The conduction band of CaSiN2 (orthorhombic) lies about 4.16 eV above its valence band.

MnGeN2 is a semiconductor whose band gap is approximately 2.5 eV.